For ZnAs2, the band gap is 0.92 eV. For NdCoAsO, the band gap is zero.